Reported measurements

Mg14Si5O24 (Pbam) was studied experimentally, and its unit cell equals a = 10.05 Å, b = 14.18 Å, c = 5.87 Å, 9.7 Å³ per atom.
As measured, CsMgPO4 (Pnma, 293 K) is found to have a unit cell of a = 8.93 Å, b = 5.53 Å, c = 9.65 Å, 17.0 Å³ per atom.
Sc6OsTe2 (P-62m, polycrystal, 295 K) was studied experimentally, and its unit cell equals a = 7.66 Å.
YbFeGe (C2/m) was studied experimentally, and its unit cell equals a = 10.61 Å, b = 3.9 Å, c = 6.71 Å.
As3Pb5ClO9 (P63/m) was studied experimentally, and its unit cell equals a = 6.06 Å, c = 23.69 Å, 20.9 Å³ per atom.
AgBi(PSe3)2 (R-3, 298 K) was studied experimentally, and its unit cell equals a = 6.65 Å, c = 39.62 Å.
As measured, VO2 (Pnma) is found to have a unit cell of b = 2.92 Å.
Rb2In2Sb3 (P21/c, 293 K) was studied experimentally, and its unit cell equals 36.5 Å³ per atom.
Cs4U3Mo3O20 (P1) was studied experimentally, and its unit cell equals 18.8 Å³ per atom.
TePH15C6Cl2 (P21/c, 173 K) was studied experimentally, and its unit cell equals 11.0 Å³ per atom.
NaNiH3 (Pm-3m, powder, 295 K) was studied experimentally, and its unit cell equals a = 3.43 Å.
C9H8N2S5 (P-1, 120 K) was studied experimentally, and its unit cell equals 13.1 Å³ per atom.
As measured, Mn4Nb2O9 (P-3c1) is found to have a unit cell of a = 5.33 Å, c = 14.32 Å, 11.7 Å³ per atom.
AgBiSCl2 (Cmcm, nanostructure) was studied experimentally, and its unit cell equals a = 3.95 Å, b = 13.55 Å, c = 8.79 Å.
As measured, Ba3TiS5 (I4/mcm) is found to have a unit cell of a = 8.46 Å, c = 13.77 Å, 27.4 Å³ per atom.
C12H8Cu3N14O6 (P-1, 293 K) was studied experimentally, and its unit cell equals 11.8 Å³ per atom.
As measured, SiO2 (P41212, 338 K) is found to have a unit cell of a = 4.98 Å, c = 6.96 Å, 14.4 Å³ per atom.
As measured, Tb2O2Se (P-3m1, 100 K) is found to have a unit cell of a = 3.86 Å.
As (R-3m, monolayer, buckled honeycomb monolayer, 300 K) was studied experimentally, and its unit cell equals a = 3.6 Å.
RbV3O8 (P21/m, 110 K) was studied experimentally, and its unit cell equals a = 4.97 Å.
As measured, Fe4Mo (Im-3m) is found to have a unit cell of a = 2.92 Å.
C28H15N5 (P-1, 293 K) was studied experimentally, and its unit cell equals 10.9 Å³ per atom.
As measured, KTi2BiO6 (P4mm) is found to have a unit cell of a = 3.92 Å, c = 3.98 Å.
ZrAu3 (Pmmn, polycrystal) was studied experimentally, and its unit cell equals c = 4.89 Å.
As measured, Mg3(PO4)2 (P21/c, powder, chopinite (Mg-sarcopside), Mg3(PO4)2-II, P21/a setting, 298 K) is found to have a unit cell of a = 10.22 Å, b = 4.74 Å, c = 5.91 Å.
As measured, C8H7N5O2 (Cc, 298 K) is found to have a unit cell of 10.3 Å³ per atom.
Sr0.7Ca0.3CuO2 (P4/mmm) was studied experimentally, and its unit cell equals a = 3.91 Å, c = 3.35 Å.
ZrPtSi (Pnma) was studied experimentally, and its unit cell equals a = 6.6 Å, b = 3.9 Å, c = 7.54 Å.
As measured, TlBiSe2 (R-3m, film) is found to have a unit cell of a = 4.24 Å, c = 22.33 Å.
As measured, C9H5NS6 (P-1, 293 K) is found to have a unit cell of 15.1 Å³ per atom.
Mn3B2O6 (Pnnm) was studied experimentally, and its unit cell equals a = 4.63 Å, b = 5.64 Å, c = 8.71 Å, 10.3 Å³ per atom.
Sr5Sn3 (I4/mcm) was studied experimentally, and its unit cell equals a = 8.54 Å, c = 16.06 Å.